Li₂IrO₃
Band gap: 0.34 eV

Li₂CO₃
Band gap: 7.5 eV

Ca₃Cu₂O₄Cl₂
Band gap: 1.4 eV

SiH0.8O0.1Cl0.1
Band gap: 2.53 eV